The band gap is 3.7 eV in InOOH, against 3.3 eV in Sb5O7I. For tritin tetroxide (Sn3O4), the band gap is 2.9 eV. What is the band gap of LaZnPO? It is about 1.5 eV. The band gap is 9.4 eV in Al2SiO5, against 3.68 eV in Lu0.5Ho0.5VO4. What is the band gap of Pb0.67La0.22TiO3? It is approximately 3.26 eV. LaCoAsO is a metal, with no band gap. BiCuOS0.5Se0.5 is known to have a band gap of 0.89 eV. Consider PbO (tetragonal), which has a band gap of 1.9 eV.